The gap is 5.18 eV for La(OH)SO4, 3.7 eV for KNb3O8, 5.96 eV for Gd3Ga3Al2O12, 7.2 eV for YOF, 1.93 eV for SrBi2O6 and 4.4 eV for LaGaO3.